| Crystal | E_g (eV) |
|---|---|
| Lu0.5Sc0.5FeO3 | 1.75 |
| LiFeP2O7 | 2.58 |
| Fe3Al | 0 |
| Bi2FeCrO6 | 1.5 |
| GaFeO3 | 2.7 |
| LaFePO | 0 |
| In2FeS4 | 1.38 |
| FeGa2.466Al0.534 | 0.35 |
| FeZnMo3O8 | 1.2 |
| FeOCl | 1.9 |